| Compound | Band gap (eV) |
|---|---|
| strontium plumbate | 1.76 |
| SrPd2P2 | 0 |